Experimental results

CuP2 (P21/c, optical absorption edge at room temperature) by measurement -> band gap 1.55 eV
U3Bi4Ni3 (I-43d, Arrhenius fit of resistivity) by measurement -> band gap 0.1 eV
WSe2 (P63/mmc, few layer, 2 layers, bilayer, scanning tunnelling spectroscopy, 77 K) by measurement -> band gap 1.81 eV
LiBa2InS4 (P21/c, diffuse reflectance) by measurement -> band gap 3.05 eV